CrSi (P213, film, 6 nm): Rhombohedral cell angle of a 6 nm B20 CrSi film under epitaxial biaxial tension in the (111) plane, not (001), on Si(111); unstrained cubic CrSi has 90 degrees, and an angle above 90 means in-plane tension | measured | value 90.6 degrees
SiO2 (P3221): Tetrahedral distortion of alpha-quartz, as the largest minus the smallest O-Si-O angle, under 61.4 kbar of hydrostatic compression; it grows from 1.7 degrees at 1 atm | measured | value 5.2 degrees
Mn3Ge (P63/mmc, powder): Approximate angle of the Mn moments from the c axis under 2.25 GPa of hydrostatic pressure, below room temperature (90 degrees is the coplanar triangular antiferromagnet at ambient pressure, 0 is a ferromagnet along c) | measured | value 50 degrees
LaCrO3 (Pnma, powder): Cr-(O,N)-Cr bond angle at the equatorial (8-fold) anion site in LaCrO2.72N0.28 at room temperature, averaged over O and N (180 degrees would be untilted octahedra) | measured | value 161.5 degrees
LaNbO4 (C2/c, powder, I2/c setting, 293 K): Monoclinic angle beta in the I2/c setting (90° would be tetragonal scheelite) of LaNbO4 with 10% of Nb replaced by Sb, at 20 °C | measured | value 93.553 degrees
ZnO (P63mc, nanostructure): Position 2-theta of the wurtzite (101) X-ray reflection (Cu K-alpha) of ZnO with a nominal 5 wt% Hf, against 36.19 degrees for undoped ZnO; a lower angle means a wider plane spacing | measured | value 36.04 degrees
K2SnCl6 (Fm-3m, powder): Low-temperature limit of both the SnCl6 rotation angle about c and the tilt angle about b (cubic [110]), which are equal, in monoclinic P21/n (P21/c) K2SnCl6 (both zero in cubic Fm-3m) | measured | value 8.1 degrees
SiO2 (P41212): Decrease of the Si-O-Si angle of alpha-cristobalite from ambient pressure (146.49 degrees) to 1.05 GPa hydrostatic pressure (positive means the angle closes) | measured | value 6 degrees